SrZnSnS4 has a gap of 2.83 eV.

Tl6SI4 has a 2.04 eV gap.

Take the gap of Tl2Hg3S4 to be approximately 2.05 eV.

Ag3SI (β)'s gap is 1.11 eV.

AgZnPS4 is a semiconductor. Its gap is 2.76 eV.

With a gap of 1.33 eV, In2FeS3.6Se0.4 is a semiconductor.

Er3GaS6 has a 3.08 eV gap.

For K10Zn4Ge4S17, E_g = 3.34 eV.

Tl3Bi3(PS4)4 is characterized by a gap of approximately 1.88 eV.

TlS2 is a semiconductor with a gap of 1.4 eV.